Band-gap energy
- UPdIn: 0 eV
- PdMn: 0 eV
- UPdSb: 0 eV
- SrPd2As2: 0 eV
- Pd2Sn: 0 eV
- PdSc: 0 eV
- TmSbPd: 0.09 eV
- CePd2Al3: 0 eV
- ErPdSb: 0.28 eV
- Pd4Se: 0 eV